Values from experiment

- NiO (R-3m, film): Optical band gap of N-doped NiO grown at 400 °C, down from 3.53 eV in undoped NiO grown at room temperature; surface N is 4.20% by XPS, against 2.17% adsorbed on the undoped film: value (measured) 3.08 eV
- Ti (P63/mmc): Arrhenius activation energy for diffusion of dilute Fe impurity in hcp (alpha) Ti parallel to the c axis (fast diffusion, attributed to an interstitial mechanism): value (measured) 1.16 eV
- TiO2 (P42/mnm): Activation energy of electrical conduction (200-370 K) in rutile TiO2-xFx with x = 0.3 (15% of O replaced by F); the authors ascribe it to excitation of Ti3+ d electrons into the conduction band. It rises with F content and is not the band gap: value (measured) 0.17 eV
- Cs2AgBiBr6 (Fm-3m): Narrowing of the indirect band gap (positive = smaller gap), from 1.98 eV in crystals grown at 60 °C to 1.72 eV in crystals grown at 150 °C. The authors hypothesise that greater Ag-Bi site disorder causes it; the degree of disorder was not measured, and both crystals diffract as the ordered double perovskite: value (measured) 0.26 eV
- GaSe (R3m): Acceptor level in Ag-doped p-type GaSe, as its height above the valence-band maximum (positive = inside the gap), from Hall effect and photoluminescence together; Ag amount not given in the abstract: value (measured) 0.07 eV
- MoSe2 (P63/mmc, film, 1 layer, 10 K): Photon energy of the broad sub-gap photoluminescence line that Cr doping adds to monolayer MoSe2 (implanted, about 0.003 Cr per formula unit), at 10 K under weak electron doping; it lies below the neutral exciton at about 1.637 eV and is assigned to recombination from a Cr-induced acceptor level to the valence band. The Cr site (Mo or Se) was not established: value (measured) 1.51 eV
- Li (Im-3m): Formation energy of one Li vacancy in bcc lithium (positive = energy cost); experimental value derived from self-diffusion data, as compiled in Landolt-Börnstein (Ehrhart et al. 1991): value (measured) 0.48 eV
- SiC (P63mc, 4-layer polytype, film): height above the valence-band top of the deep boron acceptor level (D centre, assigned to B on a C site) in 4H-SiC, at trace boron content: value (measured) 0.6 eV